Li₃AlP₂
Bandgap: 2.75 eV

Li₃GaP₂
Bandgap: 2.18 eV

silicon diphosphide (SiP₂)
Bandgap: 2.0 eV

P₃Pd₇
Bandgap: 0 eV